What is the band gap of V3Ga? It has none, as it is a metal.

Another example is BaTa2V2O11, with a band gap of 2.36 eV.